KThCuS₃ possesses a band gap of approximately 2.95 eV.

For Y₃GaS₆, the band gap is about 2.88 eV.

KInSnS₄ is a semiconductor with a band gap of approximately 2.3 eV.

The conduction band of MoWS₄ lies approximately 1.4 eV above its valence band.

Y₂O₂S has a 4.7 eV band gap.

For HfS1.81Te0.19, E_g = 0.88 eV.

For KSb₅S₈, E_g = 1.82 eV.

Cu₂FeSnS₄ possesses a band gap of around 1.5 eV.

For Cu₂MgSn₃S₈, E_g = 1.65 eV.

SnS is characterized by a band gap of around 1.08 eV.